The energy gap of Pb0.97Sn0.03Se is approximately 0.24 eV.

What is the energy gap of Pb2TiOF(SeO3)2Cl? It is 3.34 eV.